Sr3GeOS4 is a wide-gap material with a gap of about 4.1 eV.

The gap in BaTeH2(OF2)2 amounts to 5.9 eV.

Ce2O3 is a semiconductor whose gap is approximately 2.4 eV.

Nb2O5 is a wide-gap material. Its gap is 3.4 eV.

Consider Bi3SbO7, which has a gap of 2.71 eV.

It takes around 1.86 eV to lift an electron across the gap of Sr2GaO3CuSe.

For Ti0.95Sb0.05O2, the gap is 3.1 eV.

The gap is 3.9 eV in NaInO2, against 0.11 eV in Li2RuO3.

CsTe2O6 is a semiconductor. Its gap is 1.36 eV.